| Crystal | E_g (eV) |
|---|---|
| LaZn | 0 |
| ZnTm₂S₄ | 3.6 |
| Ag₂ZnSiS₄ | 3.28 |
| CuAgZnSnS₄ | 1.4 |
| Cu1.93Zn0.98Si1.03Se4 | 2.22 |
| ZnS0.5Te0.5 | 2.36 |
| zinc selenogallate (ZnGa₂Se₄) | 2.2 |
| zinc tin trioxide | 3.5 |
| zinc metal (Zn) | 0 |
| CsZnHoTe₃ | 2.12 |